The valence and conduction bands of cesium magnesium triiodide (CsMgI3) are separated by 4.8 eV. The valence and conduction bands of bismuth telluride iodide (BiTeI) are separated by around 0.38 eV. The gap in TlPb2Br3I2 amounts to about 2.53 eV. Lanthanum(III) iodide (LaI3)'s gap is 3.3 eV. Pb2.8SBr1.8I1.9 is a semiconductor whose gap is 2.29 eV. Cs2SnI5.28Br0.72 has a gap of 1.29 eV. For elemental iodine (I), the gap is around 1.3 eV. How wide is the gap in sodium iodide (NaI)? It's 5.9 eV. With a gap of approximately 1.78 eV, Bi4BrI3O4 is a semiconductor. For cesium hexaiodotellurate, the gap is about 1.5 eV.